The band gap of Ga0.25Al0.75As is 2.0 eV.

Ga0.5In0.5As is a semiconductor. Its band gap is approximately 0.72 eV.

The band gap of Ga2O3 (β) is about 4.85 eV.

Ga2S3 is characterized by a band gap of around 2.84 eV.

UGa5Ni has a band gap of 0 eV. It is a metal.

How wide is the band gap in LiGaSiS4? It's 4.11 eV.

Ga0.8In1.2Se3 is a semiconductor. Its band gap is 2.19 eV.

The band gap of TlGaSn2Se6 is around 1.86 eV.

GaN has a wider band gap (3.4 eV) than MgGa2Se4 (I-4) (2.96 eV).